Band gap
- Rh2O3 (I): 1.4 eV
- LaRhO3: 1.6 eV
- CeRh2: 0 eV
- RhY3: 0 eV
- Rh3Th7: 0 eV
- Ce5Rh4: 0 eV
- LuRh4B4: 0 eV
- MoRh2: 0 eV
- PuRh2: 0 eV
- RhSe2: 0.6 eV